BaSbPt is metallic, so its bandgap is 0 eV. HoNi0.92Sb's bandgap is approximately 0.15 eV. The bandgap in Ba4In8Sb16 amounts to about 0.1 eV. ScPdSb is a narrow-gap material. Its bandgap is 0.23 eV.